$E_g$(CNTSe (Cu₂NiSnSe₄)) = 1.1 eV.

CdTl₂SnSe₄ has an energy gap of 1.39 eV.

AgGaGe₂Se₆ has a wider energy gap (2.15 eV) than Pb₂Pd(SeO₃)₂Cl₂ (1.96 eV).